Band gap
- ScCu: 0 eV
- UCu2Ge2: 0 eV
- NaCu5S3: 0.49 eV
- CuInS0.8Se1.2: 1.09 eV